Y3Ga5O12 has a 6.6 eV band gap.

SrPbO3 is characterized by a band gap of about 1.76 eV.

For NaTaO3, $E_g$ = 4.0 eV.

Consider CuFeO2, which has a band gap of 1.5 eV.

With a band gap of around 1.36 eV, CsTe2O6 is a semiconductor.

Sr0.93La0.07TiO3 is a wide-gap material. Its band gap is 3.15 eV.

MnO2 (β) has a band gap of 0.26 eV.

Take the band gap of CuScO2 to be about 3.5 eV.

For (Al0.11Ga0.89)2O3, $E_g$ = 4.88 eV.

Consider MnV2O6, which has a band gap of approximately 1.31 eV.